Sr₂Sb₂Se₃O₂ exhibits a bandgap of approximately 1.72 eV.

Nd₂O₃ possesses a bandgap of 4.6 eV.